Table 4. Band gap of some solids
Material	$E_g$ (eV)
Nd2O3	4.6
MnO2 (β)	0.26
LuPO4	8.27
Pb2TiOF(SeO3)2Cl	3.34
Dy2O3	5.0
MgGeO3	5.68
LiIO3	4.37
La5Ti2AgS5O7	2.2
MgSiO3	8.8
NdFeO3	2.06